Values from experiment

By experiment, one obtains for CuI (P63mc) a unit cell of a = 4.31 Å, c = 7.09 Å, 28.5 Å³ per atom.
By experiment, one obtains for Bi0.8Sb0.2 (R-3m, rhombohedral A7) a unit cell of a = 4.52 Å, c = 11.79 Å.
By experiment, one obtains for CoPbSe2O6 (Pnma, 293 K) a unit cell of a = 12.82 Å, b = 5.49 Å, c = 7.91 Å, 13.9 Å³ per atom.
By experiment, one obtains for Y2Si4N6C (P21/c, powder, monoclinic, pseudohexagonal cell, P21/c setting) a unit cell of a = 5.93 Å, b = 9.9 Å, c = 11.88 Å.
Measurements on Li2IrO3 (Fddd, powder, hyperhoneycomb beta polymorph, orthorhombic) yield a unit cell of a = 5.9 Å, b = 8.45 Å, c = 17.81 Å.
Measurements on Ge0.98Sn0.02 (Fd-3m, diamond cubic) yield a unit cell of a = 5.67 Å.
Measurements on NbAs2 (C2/m, 295 K) yield a unit cell of 18.0 Å³ per atom.
By experiment, one obtains for C5H5ON3 (P21/c, 100 K) a unit cell of 9.8 Å³ per atom.
Measurements on Pd0.99Te0.21Bi0.80 (P63/mmc) yield a unit cell of a = 4.21 Å, c = 5.69 Å.
Measurements on Ba2LaCu3O7 (Pmmm, powder) yield a unit cell of a = 3.9 Å, b = 3.93 Å, c = 11.79 Å.
By experiment, one obtains for H10C5Br2O2 (P21/c, 173 K) a unit cell of 10.8 Å³ per atom.
Measurements on Cu2ZnSiS4 (Pc, powder) yield a unit cell of a = 6.13 Å.